Hg₂Mg is a metallic conductor, and has no bandgap.

MgNb₂O₆ is a wide-gap material. Its bandgap is 4.2 eV.

For Mg3Sb1.4Bi0.6, the bandgap is about 0.27 eV.

Mg3Sb1.2Bi0.8 is known to have a bandgap of about 0.24 eV.

The valence and conduction bands of Cd0.45Mg0.55Se are separated by about 2.82 eV.

What is the bandgap of MgY₆Si₂S₁₄? It is 2.26 eV.

MgTi(NiSb)₂ and CaMg₂N₂ have bandgaps of 0.22 and 3.2 eV, respectively.

LuAu has a bandgap of 0 eV. It is a metal.

The bandgap of Ir₂Lu is 0 eV, as it is metallic.